Measured properties

CrPS4 (C2/m): Approximate magnetic field along c needed at low temperature to turn the A-type antiferromagnet (layers alternating in sign) into the state with all Cr spins parallel (saturation or spin-flip field) by measurement -> value 8.25 T
LiCrTe2 (P-3m1, 5 K): Approximate critical field (mu0 H, applied along c, at 5 K) of the metamagnetic transition that turns the antiparallel stacking of ferromagnetic (0001) Cr planes, the zero-field ground state, into the all-parallel ferromagnetic state by measurement -> value 2.5 T
Co (P63/mmc, film, 295 K): Room-temperature saturation magnetization (mu0*Ms) per unit Co volume, induced Pd moment included, of a close-packed Co/Pd multilayer with 2 Å Co (1 plane) and 6.7 Å Pd (about 3 planes) per period; pure Co has 1.76 T by measurement -> value 3.05 T
CrCl3 (R-3, 6-layer polytype, film, 1 layer, 3.5 K): Magnetic anisotropy field of monolayer CrCl3 at 3.5 K, from in-plane and out-of-plane hysteresis loops; positive means an easy plane, with the layer normal hard (the source's text gives 0.5-0.6 T, equivalent to an anisotropy energy of 0.08-0.1 meV) by measurement -> value 0.5 T
Co (P63/mmc, film, 295 K): Room-temperature saturation magnetization (mu0*Ms) per unit Co volume, induced Pd moment included, of a close-packed Co/Pd multilayer with 4 Å Co and 4.5 Å Pd per period (about 2 planes of each); pure Co has 1.76 T by measurement -> value 2.36 T
EuO (Fm-3m): Magnitude of the local magnetic field, as T goes to 0, at an implanted positive muon (a light analogue of interstitial H) in ferromagnetic EuO; the single precession frequency places it at the tetrahedral (1/4,1/4,1/4) interstitial site by measurement -> value 0.22 T
BaFeO3 (Pm-3m, powder): 57Fe hyperfine field of cubic BaFeO3 near liquid-helium temperature at 36 GPa, in the ferromagnetic metal, down from 31.9 T at 25 GPa by measurement -> value 27.1 T
LaCoGe (P4/nmm, powder, 5 K): Average size (Gaussian standard deviation, approximate) of the distributed static internal field at the Co nuclei of LaCoGe at 5 K, which appears on cooling from the paramagnetic state into the spin-density-wave antiferromagnetic state below about 18 K by measurement -> value 0.23 T